- Zr2Ni (I4/mcm, polycrystal, calorimetric): Debye temperature (experimental) 240 K